Energy gap
- PbSeO3: 3.17 eV
- LaS0.813Se0.187F: 2.53 eV
- GeS0.15Se0.85: 1.21 eV
- La2Mn2Se2O3: 1.38 eV
- Ba3Sn0.87Bi2.13Se8: 0.79 eV
- Ba2MnO2Ag1.86Se2: 1.18 eV